| formula | unit cell, measured |
|---|---|
| AgHgAsS3 (Cc) | 21.86 Å³ per atom |
| Rb3Fe2Se4 (Pnma, 294 K) | a = 7.691 Å, b = 11.403 Å, c = 12.471 Å, 30.38 Å³ per atom |